Consider CsCuZrS3, which has a band gap of 1.42 eV. The conduction band of CsZnErSe3 lies 2.63 eV above its valence band. The band gap in CsInSn2S6 amounts to 2.47 eV. Cs2AgTlBr6 has a band gap of 0.95 eV. Cs4Cd(BiCl6)2 is a wide-gap material. Its band gap is about 3.2 eV. Cs2AgTlCl6 (Eg = 1.96 eV) is a semiconductor.